Table 9. Band gap of some solids
Material	E_g (eV)
LaN5Si3	4.5
LaPdBi	0.05